It takes around 10.59 eV to lift an electron across the forbidden gap of barium fluoride (BaF2).

What is the forbidden gap of BaHgSnSe4? It is 1.98 eV.

Ba0.35Sr0.65Si2 (E_g = 1.15 eV) is a semiconductor.

How wide is the forbidden gap in barium titanium selenide? It's approximately 0.2 eV.

Another example is NaBa4Ge3S10Cl, with a forbidden gap of 3.49 eV.

Ba2ZrTiO6's forbidden gap is about 3.3 eV.

The valence and conduction bands of Ba3SnSb2Se8 are separated by 0.97 eV.

For BaRu2As2, the forbidden gap is zero.

Dibarium nitride is metallic, so its forbidden gap is 0 eV.

The accepted value for the forbidden gap of Ba3In2Cu2Se2O5 is 1.32 eV.